| Compound | Eg (eV) |
|---|---|
| Ga2Se0.6Te2.4 | 1.2 |
| gallium telluride | 1.66 |
| Bi2Te1.5S1.5 | 0.2 |
| rubidium telluride (Rb2Te) | 3.3 |